CaLa₂S₄ and Ca₂GdSbO₆ have band gaps of 2.7 and 4.7 eV, respectively.

ScCuCa0.03O2 possesses a band gap of 3.9 eV.

Ca₃AlSb₃'s band gap is 0.65 eV.